Table 5. Energy gap of some solids
Material	Eg (eV)
Na2CaV4O12	2.92
B2O3	9.0
Sr2CrNbO6	2.36
Ca3WO6	3.6
CuBi(WO4)2	1.8
Tb4O4Se3	1.38
Pb2NbO2(SeO3)2Cl	3.67
InSbMoO6	2.9
Si6O3H6	2.6
BaBiClO2	3.71